The band gap of alane (AlH₃) is around 3.72 eV.

What is the band gap of CeAuAl₃? It has none, as it is a metal.

It takes approximately 4.7 eV to lift an electron across the band gap of SrLiAl₃N₄.

The band gap in cuprous aluminum tetrabromide amounts to around 4.39 eV.

AlMo₃ is metallic, so its band gap is 0 eV.

The accepted value for the band gap of Cu1.1Al0.9Se1.9 is approximately 2.61 eV.